Reported measurements

[lab-measured] V2CoO4 (Fd-3m, 10 K): Canting angle of the V moments away from the axis of the Co moments at 10 K in ferrimagnetic Co1.3V1.7O4 (0.30 Co-on-V antisites per formula unit), against 20(2) degrees in stoichiometric CoV2O4 powder; uncertainty 2 degrees: value = 11 degrees
[lab-measured] CaRuO3 (Pnma, film): Cell angle gamma between the two short axes (Pbnm a and b; 90 degrees unstrained) under epitaxial tensile strain of 0.745% along Pbnm [001] and 0.392% along [-110]: value = 90.28 degrees
[lab-measured] Cr2CuSe4 (Fd-3m, polycrystal): Tilt of the Cr moments from the [001] cone axis in the low-temperature conical spin order of CuCr2Se4 with 30% of the Cu replaced by Zn (the Zn-free crystal is a collinear ferromagnet): value = 14.5 degrees
[lab-measured] CrSi (P213, film, 6 nm): Rhombohedral cell angle of a 6 nm B20 CrSi film under epitaxial biaxial tension in the (111) plane, not (001), on Si(111); unstrained cubic CrSi has 90 degrees, and an angle above 90 means in-plane tension: value = 90.6 degrees
[lab-measured] C2H8N2 (P21/c, 293 K): Monoclinic angle beta of the pressure-frozen P21/c polymorph of 1,2-diaminoethane (later named phase III, distinct from the ambient-pressure form) under 0.3 GPa at 293 K: value = 110.6 degrees
[lab-measured] LaCrO3 (Pnma, powder): Cr-(O,N)-Cr bond angle at the axial (4-fold) anion site in LaCrO2.72N0.28 at room temperature, averaged over O and N (180 degrees would be untilted octahedra): value = 158.05 degrees
[lab-measured] LaScO3 (Pnma, powder, 295 K): ScO6 octahedral tilt angle, (180° - mean Sc-O-Sc angle)/2, with 20% of the La replaced by Y (up from 15.5° in LaScO3): value = 16.4 degrees
[lab-measured] SrTiO3 (Pm-3m, film): Octahedral tilt angle in the TiO2 planes of a (001) (SrTiO3)2/(CaTiO3)2 superlattice, nearly constant through both layers (bulk SrTiO3 is untilted; measurement error about 2 degrees): value = 6.096 degrees